What is the band gap of Bi2Te1.5S1.5? It is 0.2 eV.

AgTlTe₂'s band gap is 0.6 eV.

K₂TeI₆ has a 1.38 eV band gap.

Eg(GaSe0.32Te0.68) = 1.77 eV.